Laboratory data

[measured] CeO2 (Fm-3m, powder, cubic fluorite to orthorhombic): onset of fluorite to orthorhombic coexistence region: value = 35.6 GPa